Measured properties

CuSbS2 (Pnma, at 298 K, by electromotive force measurements) by measurement -> formation enthalpy -127 kJ/mol